Table 4. Band gap of some solids
Material	E_g (eV)
mercury(I) iodide	2.37
calcium diiodide	6.0